For LaIn₃, the band gap is zero.

KCuLa₂S₆ possesses a band gap of 2.4 eV.